La4As3 is a metal, with no band gap. What is the band gap of calcium lanthanum sulphide? It is 2.7 eV. For LaIr5, the band gap is zero. AlLa3 is metallic, so its band gap is 0 eV. LaPt2 has a band gap of 0 eV. It is a metal. What is the band gap of La4Sb3? It has none, as it is a metal.